Bi2TeO5 exhibits a band gap of 3.21 eV. BiGaTeO6 is a wide-gap material whose band gap is around 3.49 eV. With a band gap of 6.1 eV, SrHfO3 is an insulator. CaFeOS is a semiconductor. Its band gap is about 1.43 eV. The band gap of Pb2NbO2(SeO3)2Cl (3.67 eV) is narrower than that of HoVO4 (3.79 eV). The valence and conduction bands of Ti0.99Cu0.01O2 are separated by approximately 3.08 eV. GdFe2BiO6's band gap is around 1.8 eV. Ti0.875V0.125O2's band gap is 2.59 eV. CaFeSeO (Pnma) exhibits a band gap of 1.83 eV.